Experimental results

Researchers measured FeTi (Pm-3m, B2 (CsCl type)) and found that its elastic constant C12 is 86 GPa. Researchers measured UO2 (Fm-3m, 300 K) and found that its elastic constant C12 is 121 GPa. When Au (Fm-3m, 0 K) is measured, the elastic constant C12 is 170 GPa. When NaCl (Fm-3m, at 4.2 K, on a single crystal) is measured, the elastic constant C12 is 11 GPa. Researchers measured BAs (F-43m, zinc blende) and found that its elastic constant C12 is 80 GPa. When Al (Fm-3m, at room temperature, on a single crystal) is measured, the elastic constant C12 is 60 GPa. Researchers measured Sr (Fm-3m) and found that its elastic constant C12 is 12 GPa. Researchers measured Nd (P63/mmc) and found that its elastic constant C12 is 25 GPa. When Mo5Si3 (I4/mcm) is measured, the elastic constant C12 is 174 GPa. Researchers measured Ni3Al (Pm-3m, cubic L12) and found that its elastic constant C12 is 149 GPa. When GaSb (F-43m, 300 K) is measured, the elastic constant C12 is 40 GPa. When Rh (Fm-3m, 300 K) is measured, the elastic constant C12 is 194 GPa.